Measured properties

[measured] C (Fd-3m): Decrease of the elastic constant C11 of diamond doped with 2000-3000 ppm boron, relative to natural diamond; positive means softer: value = 2.4 %
[measured] AlNi (Pm-3m, (110) face): Outward relaxation of the top-layer Al rows on the clean NiAl(110) surface, as a percentage of the bulk (110) layer spacing (positive means expanded toward the vacuum): value = 5.5 %
[measured] BaRuO3 (P63/mmc, 6-layer polytype, powder): Share of the face-sharing dimer sites (4f) occupied by Ti in 6H BaRuO3 with nominally one third of the Ru replaced by Ti; a random distribution would give 33%, so Ti is depleted on this site: value = 17.7 %
[measured] BaTiO3 (R3m, 173 K): Decrease in the rhombohedral distortion ratio (from 1.0028 to 1.0016) at -100 °C as Sn on the Ti site rises from 3 to 15 mol%; positive means less distorted: value = 0.12 %
[measured] AlB2 (P6/mmm, powder, in the basal plane, 16 to 298 K): Total relative increase of the in-plane lattice constant a on warming from 16 K to 298 K (positive = expansion) in Al0.5Mg0.5B2, i.e. AlB2 with half of the Al replaced by Mg, with Al and Mg ordered in alternate layers: value = 0.088 %
[measured] InCuSe2 (I-42d, powder): Volume reduction of CuInSe2 at the first-order transition from chalcopyrite to the NaCl-like cubic phase, which begins at 70 kbar on compression at room temperature (positive: the volume shrinks): value = 11.26 %
[measured] Sb (R-3m, 295 K): Approximate fall in energy of the transverse acoustic phonon near the zone boundary (reduced wavevector above 0.4) along rhombohedral [-110], as hydrostatic pressure rises from 0.2 to 6.2 GPa; positive means softening: value = 15 %
[measured] SrTiO3 (Pm-3m, surface, (100) face, cubic perovskite): SrO termination, change of interlayer distance d23, percent of bulk lattice constant: value = 2 %
[measured] PbS (Fm-3m, 80 K): Share of trace Sb atoms (at most 1e17 per cm3) that sit on S sites rather than Pb sites in S-rich p-type PbS (about 1e18 holes per cm3), taken as the relative area of the anion-site line in the 119Sb emission Mössbauer spectrum (±2): value = 21 %
[measured] FeSe (Cmme, powder, 16 K): Shortening of the intralayer Se-Se distances on compression to 9.0 GPa at 16 K (positive means shorter): value = 3.7 %
[measured] Pd (Fm-3m, (110) face): Change of the spacing between the second and third atomic layers of Pd(110), relative to the bulk spacing (positive is expansion; uncertainty ±2.2 percentage points): value = 1 %
[measured] GaN (P63mc, 6-layer polytype, film): Strain of the GaN layers along the [11-20] stacking direction, relative to bulk GaN (positive is expansion), in a (11-20) GaN/AlN multilayer with 2 nm GaN wells and about 10 nm AlN barriers; c is clamped by the SiC substrate (-2.8% in GaN): value = 1.6 %